Experimental results

## CaF2 (Fm-3m, 300 K): Photon energy of the maximum of the infrared absorption band that Cr doping adds inside the gap of CaF2, assigned by the authors to the 5T2g to 5Eg crystal-field (d-d) transition of Cr2+ (300 K, 0.3 to 2 mol% Cr in the melt); not a band gap
Measured results
value: 1.09 eV

## Au (Fm-3m): Formation energy of one Au monovacancy in gold, from thermal-equilibrium vacancies (positive: energy is needed to create the vacancy); uncertainty 0.01 eV
Measured results
value: 0.97 eV

## KZnF3 (Pm-3m, 300 K): Photon energy at the maximum of the emission band (6s6p to 6s2) of isolated Tl+ ions replacing K+ in KZnF3, at 300 K, with 0.5 wt% Tl in the growth charge; a Stokes-shifted transition within the Tl+ centre, not the host's band gap
Measured results
value: 5.45 eV

## Zr (P63/mmc, film, 295 K): Work function of the bare surface of a polycrystalline Zr film, an average over its exposed faces and not that of any one face (absolute value, ±0.1 eV)
Measured results
value: 4.05 eV

## LiZnPS4 (I-4, powder): Activation energy (positive barrier, about this value) for total Li-ion conduction, grain boundaries included, in LiZnPS4 heavily loaded with Li interstitials that are compensated by Li on Zn sites: nominal Li1+2xZn1-xPS4 with x = 0.75. It is a transport barrier at high defect content, not the formation energy of an isolated interstitial
Measured results
value: 0.33 eV

## SrO (Fm-3m): Photon energy of the A-band emission (relaxed 6s6p triplet to the 6s2 ground state) of Pb2+ activator ions in SrO; an absolute transition energy, not a shift
Measured results
value: 3.16 eV

## KCl (Fm-3m): Migration enthalpy (barrier for one jump) of the Cl vacancy in KCl, from a fit without long-range Coulomb interactions between defects
Measured results
value: 0.82 eV

## GaSe (P63/mmc, 33 K): Direct band gap at 33 K of GaSe implanted with 1e15 Ge ions per cm2, not annealed; the unimplanted crystal gave 2.12 eV at 32 K
Measured results
value: 2.124 eV